composition & method & unit cell \\
\hline
CeCoGe3 (I4mm) & experiment & a = 4.319 Å, c = 9.83 Å, 18.34 Å³ per atom \\